Reported measurements

Ga2O3 (C2/m) | lab-measured | elastic constant C35 0.97 GPa